LaRh₅ is a metal (Eg = 0 eV).

Rh₃Bi₁₄ has no bandgap: it is a metal.

For Rh, the bandgap is zero.

The bandgap of URhSi is 0 eV, as it is metallic.